Experiments find that ZrC0.79O0.21 (Fm-3m) has a unit cell of a = 4.686 Å. Experiments find that YbSiPt2 (Pnma, 298 K) has a unit cell of a = 7.184 Å, b = 6.915 Å, c = 5.41 Å, 16.80 Å³ per atom. Experiments find that Mg2H4Ru (Cmcm) has a unit cell of a = 6.971 Å, b = 8.37 Å, c = 4.8 Å, 10.00 Å³ per atom. Experiment gives BaGaF5 (P212121) a unit cell of a = 4.978 Å, b = 5.66 Å, c = 13.93 Å, 14.02 Å³ per atom. Experiments find that Mg0.999Tm0.001MoO4 (C2/m) has a unit cell of a = 10.277 Å, b = 9.29 Å, c = 7.027 Å. Experiment gives RbGeCl3 (P21/m) a unit cell of a = 7.988 Å, b = 6.941 Å, c = 5.8 Å. Experiment gives AgAsF7 (Pnma) a unit cell of a = 7.585 Å, b = 6.997 Å, c = 9.852 Å, 14.52 Å³ per atom. Experiments find that H4C3N (P21/c, 183 K) has a unit cell of 9.54 Å³ per atom. Experiments find that CdI2 (P63mc, 4-layer polytype) has a unit cell of a = 4.24 Å. Experiment gives RbNa2P3H6O12 (P-1) a unit cell of 11.93 Å³ per atom. Experiments find that Ba9Nb2N12 (P-1) has a unit cell of 20.46 Å³ per atom. Experiments find that C9H9NO3 (P-1, 100 K) has a unit cell of 9.24 Å³ per atom. Experiments find that La0.952Gd0.048VO4 (I41/amd, nanostructure) has a unit cell of a = 7.407 Å, c = 6.509 Å. Experiments find that Li2Mn0.7Fe0.3SiO4 (Pmn21) has a unit cell of a = 6.285 Å, b = 5.381 Å, c = 5.001 Å. Experiment gives Na5P3O10 (C2/c) a unit cell of 13.04 Å³ per atom. Experiment gives Rb3TiF7 (P4/mbm) a unit cell of a = 8.202 Å, c = 5.979 Å, 18.28 Å³ per atom. Experiments find that NiH12Cl2O6 (C2/m) has a unit cell of 9.55 Å³ per atom. Experiments find that ThTe (Pm-3m) has a unit cell of a = 3.824 Å, 27.96 Å³ per atom. Experiments find that K2SO4 (Pnma) has a unit cell of a = 7.456 Å, b = 5.776 Å, c = 10.08 Å, 15.50 Å³ per atom. Experiment gives CeMnSbO (P4/nmm, ZrCuSiAs type, tetragonal, 300 K) a unit cell of a = 4.208 Å, c = 9.507 Å. Experiments find that Cr1.6Mo0.4GaC (P63/mmc, 295 K) has a unit cell of a = 2.921 Å, c = 12.707 Å. Experiments find that Ba4AgAuO6 (Cmcm) has a unit cell of a = 13.275 Å, b = 5.782 Å, c = 11.396 Å, 18.22 Å³ per atom. Experiment gives EuFe4Cu3O12 (Im-3, 300 K) a unit cell of a = 7.336 Å, 9.87 Å³ per atom. Experiments find that Ca0.987Er0.013F2.013 (Fm-3m, nanostructure) has a unit cell of a = 5.463 Å. Experiments find that CaCu2O3 (Pmmn, powder, orthorhombic buckled two-leg ladder, 10 K) has a unit cell of b = 4.077 Å, c = 3.46 Å. Experiments find that GaBH10C2 (P212121, 220 K) has a unit cell of a = 6.405 Å, b = 7.418 Å, c = 11.843 Å, 10.05 Å³ per atom. Experiments find that USb2 (P4/nmm, powder) has a unit cell of a = 4.272 Å, c = 8.741 Å. Experiments find that V2HgO6 (Pbca) has a unit cell of a = 4.925 Å, b = 14.43 Å, c = 5.984 Å, 11.81 Å³ per atom. Experiments find that MnGeRh (Ima2) has a unit cell of a = 7.12 Å, b = 11.34 Å, c = 6.559 Å, 14.71 Å³ per atom. Experiments find that BaNd2ZnO5 (I4/mcm, powder, tetragonal) has a unit cell of a = 6.76 Å, c = 11.546 Å. Experiments find that Zn0.999Pd0.001O (P63mc, nanostructure) has a unit cell of a = 3.257 Å, c = 5.241 Å. Experiment gives Ba7Fe6CuF34 (C2/m) a unit cell of 15.11 Å³ per atom.